The conduction band of LaScO₃ lies about 6.0 eV above its valence band.

Gd₃Sc₂Ga₃O₁₂ has a 6.4 eV bandgap.

With a bandgap of 3.93 eV, ScCuCa0.05O2 is a wide-gap material.

CdSc₂S₄ possesses a bandgap of approximately 2.3 eV.

Os₂Sc is metallic, so its bandgap is 0 eV.

ScBr₃ is a wide-gap material. Its bandgap is around 3.5 eV.